Tl4CdI6 is a semiconductor whose energy gap is about 2.8 eV. $E_g$(Zn0.92Cd0.08Se) = 2.61 eV.